GaSe0.32Te0.68's forbidden gap is approximately 1.77 eV.

LiGaS2 is known to have a forbidden gap of 4.15 eV.

The forbidden gap of BaGa2SiSe6 is 2.88 eV.

It takes about 2.46 eV to lift an electron across the forbidden gap of Fe1.4Ga0.6O3.

TiGa3 is a metal, with no forbidden gap.

GaPO4 has a 7.1 eV forbidden gap.

Consider Ga2Te3, which has a forbidden gap of 1.1 eV.

For GaFeO3, the forbidden gap is 2.7 eV.

LiBa2GaS4's forbidden gap is approximately 3.54 eV.

The valence and conduction bands of BaGa2SiS6 are separated by approximately 3.75 eV.